| Material | E_g (eV) |
|---|---|
| Sr2V2Se3O13 | 2.96 |
| V3B2 | 0 |
| RbCu2VS4 | 1.45 |
| Lu0.5Dy0.5VO4 | 3.64 |